Consider MgTe, which has a gap of around 3.5 eV.

For CuTe₂, the gap is zero.